Table 9. Band gap of some solids
Material	E_g (eV)
C20H6F12N2S2	2.91
lithium calcium hexafluoroaluminate	12.65
barium fluoride bromide	8.3
gallium(III) fluoride (GaF3)	9.8